Band-gap energy
- GdScS3: 2.1 eV
- KCuCe2S6: 1.8 eV